Some typical values of the forbidden gap are 0 eV for PrRu₄Sb₁₂, 0 eV for LuRu₂, 1.08 eV for Ru₂Si₃ (orthorhombic), 0 eV for SrRuO₃, 2.78 eV for CsGaS₃, 2.38 eV for MgY₂S₄, 3.02 eV for CsGaSnS₄, 2.8 eV for Dy₃GaS₆, 1.9 eV for La₅Ti₂CuS₅O₇ and 0.9 eV for CuSnCrS₄.